With a band gap of around 0.84 eV, Ca6SiGeO2 is a semiconductor. For MgGeO3, E_g = 5.68 eV. Li2Ga2GeS6 is a wide-gap material whose band gap is around 3.51 eV. Mg2GeSe4 is characterized by a band gap of 2.02 eV. The conduction band of GdSF lies approximately 2.53 eV above its valence band. E_g(GdScS3) = 2.1 eV. The band gap in GdBrH2 amounts to approximately 2.66 eV. Consider BaGdCuSe3, which has a band gap of approximately 1.96 eV. What is the band gap of GdPt3Si? It has none, as it is a metal. Gd3Ga5O12 possesses a band gap of about 5.7 eV.